Forbidden gap
- CeAuAl3: 0 eV
- AlPt: 0 eV
- YbCuAl: 0 eV
- Mn2AlB2: 0 eV
- Al2Ru: 0.3 eV
- CuAlCl4: 4.39 eV
- CeAl2Ga2: 0 eV
- AlAs: 2.16 eV
- Ga0.25Al0.75As: 2.0 eV
- Al2Te3: 2.5 eV